AuSb2 is a metal ($E_g$ = 0 eV). Mg3Sb1.1Bi0.9 is a narrow-gap material. Its bandgap is around 0.24 eV. SrFe4Sb12 is a metal, with no bandgap. The valence and conduction bands of Rb3Sb are separated by 1.0 eV. Ba2Mn2Sb2O is a semiconductor whose bandgap is 0.59 eV. The bandgap of Sr(SbO3)2 is approximately 5.0 eV. The conduction band of InSbSe3 lies 1.1 eV above its valence band. BaMn2Sb2's bandgap is 0.41 eV. Another example is Cs3Sb2Br9, with a bandgap of around 2.36 eV. With a bandgap of 0.08 eV, Ce3Pt3Sb4 is a narrow-gap material.